Sr2ZnCu2(SO)2 has a 2.7 eV bandgap. The accepted value for the bandgap of CsZn0.25W1.75O6 is 3.5 eV. Take the bandgap of ZnBi2O6 to be 1.8 eV. The bandgap of AuZn3 is 0 eV, as it is metallic.